The bandgap is 0.1 eV for ErNi0.96Sb, 0 eV for NiTi, 3.89 eV for Li0.062Ni0.938O, 0 eV for Ni0.3333TiS2, 1.8 eV for nickel(II) chromite (NiCr2O4), 0 eV for SrNi2P2, 2.6 eV for trinickel tellurate, 0 eV for molybdenum nickel boride (Mo2NiB2), 0 eV for lanthanum pentanickel (LaNi5) and 0 eV for UNi2Ge2.